NdCoAsO is a metallic conductor, and has no band gap. NdOs4Sb12 is a metal ($E_g$ = 0 eV). $E_g$(NdZnAsO) = 1.9 eV. NdMo6S8 is a metal, with no band gap. Li2Nd2Ti3O10's band gap is around 3.65 eV. Neodymium stannate exhibits a band gap of 3.5 eV. It takes 3.72 eV to lift an electron across the band gap of NdVO4 (zircon). Nd4InSbS9's band gap is about 2.12 eV. The conduction band of neodymium sesquioxide lies 4.6 eV above its valence band. CsNdNb2O7 possesses a band gap of 3.64 eV.